For NdGaO₃, Eg = 3.8 eV. The bandgap is 1.9 eV in SmZnAsO, against 1.12 eV in EuO. SrSn(PO₄)₂ is a wide-gap material whose bandgap is 3.76 eV.